What is the energy gap of ScAs? It has none, as it is a metal.

ScTlS2 possesses an energy gap of 1.51 eV.

ScPdSb is known to have an energy gap of approximately 0.23 eV.

Sr2ScO3CuS is characterized by an energy gap of 3.17 eV.

What is the energy gap of ScB2? It has none, as it is a metal.

The energy gap of Y3Sc2Al3O12 is approximately 6.0 eV.

ScNi2B2C is metallic, so its energy gap is 0 eV.

The valence and conduction bands of Mg(ScS2)2 are separated by about 3.0 eV.

ScGa3 has no energy gap: it is a metal.

ScP is a semiconductor whose energy gap is 1.1 eV.